Band gap
- Sc5Si3: 0 eV
- BaSiN2: 4.1 eV
- CaPtSi3: 0 eV
- Mn4Si7: 0.6 eV
- UPd2Si2: 0 eV
- Al4SiC4: 2.5 eV